Values from experiment

| composition | unit cell, experimental |
|---|---|
| DyNi2B2C (I4/mmm, 295 K) | a = 3.54 Å, c = 10.5 Å |
| Nd3Ga5O12 (Ia-3d) | a = 12.51 Å |
| CuIn0.1Ga0.9S1.8Se0.2 (I-42d) | a = 5.41 Å, c = 10.51 Å |
| LiTaO3 (R3c, 293 K) | a = 5.15 Å, c = 13.78 Å, 10.6 Å³ per atom |
| C6H5O4N2F (P21/c, 294 K) | 10.2 Å³ per atom |
| C7H12INO (P-1, 293 K) | 10.0 Å³ per atom |
| C18H10F6NiS4 (P21/c, 293 K) | 12.5 Å³ per atom |
| Ti2Co0.88Ir3.12B3 (Pbam) | a = 8.6 Å, b = 15 Å, c = 3.23 Å |
| C10H8NO (P-1, 100 K) | 9.7 Å³ per atom |
| TmTe (Fm-3m) | a = 6.35 Å, 31.9 Å³ per atom |
| AlC2H6SeCl3 (Pbcm, 100 K) | a = 6.21 Å, b = 12.6 Å, c = 10.48 Å, 15.8 Å³ per atom |
| C6H13O5NCl2 (P21, 293 K) | 9.6 Å³ per atom |
| Al3Fe(CoO4)2 (Fd-3m) | a = 8.17 Å |
| (NH4)2CuCl4 (Cmce) | c = 7.2 Å |
| NdCu3Ru4O12 (Im-3, powder, 295 K) | a = 7.46 Å |
| PaBr3O (C2/m) | 28.0 Å³ per atom |